Measured properties

Experiment gives CoPt3 (Pm-3m) a unit cell of a = 3.831 Å, 14.06 Å³ per atom.

Experiment gives H7C6SICl2O3 (P212121, 293 K) a unit cell of a = 5.936 Å, b = 8.96 Å, c = 20.683 Å, 13.75 Å³ per atom.

Experiments find that NdRu4B4 (I41/acd) has a unit cell of a = 7.51 Å, c = 15.069 Å.

Experiments find that H7C3N3O5 (C2/c, 100 K) has a unit cell of 8.88 Å³ per atom.

Experiments find that CoH6C4O6 (P21/c, 298 K) has a unit cell of 10.01 Å³ per atom.

Experiments find that CuH10C4S2IN2 (P-1, 296 K) has a unit cell of 12.75 Å³ per atom.

Experiments find that Dy(CrGe)6 (P6/mmm) has a unit cell of a = 5.159 Å, c = 8.277 Å.

Experiments find that IrSn4 (P3121, 300 K) has a unit cell of a = 6.802 Å, c = 8.577 Å.